The band gap of Cu2EuGeSe4 is around 1.74 eV. Consider EuGa2Te4, which has a band gap of about 1.1 eV. Consider europium dihydride (EuH2), which has a band gap of approximately 1.85 eV. EuAuAs has a band gap of 0 eV. It is a metal.